How wide is the band gap in tin(IV) iodate (Sn(IO₃)₄)? It's 3.96 eV.

Lanthanum oxide bromide possesses a band gap of 5.35 eV.